Table 8. Bandgap of some solids
Material	E_g (eV)
Ta2AlC	0
TaAl3	0
Cu3TaSe4	2.35
Ta2Se	0